Consider TlPb2Br3I2, which has a band gap of 2.53 eV.

For Cs3Cu2I5, the band gap is about 3.8 eV.

The conduction band of rhodium(III) iodide lies 1.2 eV above its valence band.

E_g(Cs4PbI6) = 3.38 eV.

For lead diiodide (PbI2), E_g = 2.32 eV.

Chromium triiodide is characterized by a band gap of about 1.2 eV.